Values from experiment

compound, source, band gap [eV]
"Al3Ga2N5 (P63mc, band-edge photoluminescence peak (localised excitons), 10 K)", measured, 5.0
"CsSnCl2.7Br0.3 (Pm-3m, diffuse reflectance)", measured, 2.71
"AgInSe2 (I-42d, chalcopyrite, optical absorption, 200 K)", measured, 1.23
"CsHfCuSe3 (Cmcm, powder, diffuse reflectance)", measured, 1.2
"ZnO0.9956N0.0044 (P63mc, film, optical transmission and room-temperature photoluminescence)", measured, 3.1
"Ba2SrSc2Cu2S2O5 (I4/mmm, diffuse reflectance)", measured, 3.12
"Cd2BiVO6 (Cmc21, powder, diffuse reflectance, 295 K)", measured, 2.78
"Ba2As1.25Bi0.75Se5 (P21, monoclinic Ba2As2Se5 type, diffuse reflectance)", measured, 1.37
"Sr2SiS4 (P21/m, powder, monoclinic P21/m, diffuse reflectance)", measured, 4.35
"Bi2O3 (P21/c, powder, monoclinic alpha (JCPDS 71-2274), UV-vis diffuse reflectance)", measured, 2.79
"Sr0.95Ti1.05O2.73N0.112 (Pm-3m, film, optical transmittance)", measured, 3.38
"Mo0.25W0.75S2 (P63/mmc, 1 layer, scanning tunnelling spectroscopy, 300 K)", measured, 2.27
"BaZrS3 (Pnma, orthorhombic perovskite, photoluminescence, 80 K)", measured, 1.96
P2Pd3S8 (P-3m1), measured, 2.12
"Ag2In2SiSe6 (Cc, optical absorption edge, 100 K)", measured, 1.76
"TiFe2O5 (Cmcm, film, UV-vis absorption)", measured, 2.0